PrZnAsO is a semiconductor whose band gap is about 1.9 eV.

PrLuSe3 is characterized by a band gap of 1.56 eV.

PrOs4As12 is a metal (E_g = 0 eV).

PrFeO3 is a semiconductor whose band gap is 1.99 eV.

Consider PrO2, which has a band gap of around 2.0 eV.

What is the band gap of PrOs4P12? It has none, as it is a metal.

What is the band gap of CsZnPrTe3? It is approximately 2.12 eV.

What is the band gap of PrRu4Sb12? It has none, as it is a metal.

For PrNi5, the band gap is zero.

The band gap of Po is 0 eV, as it is metallic.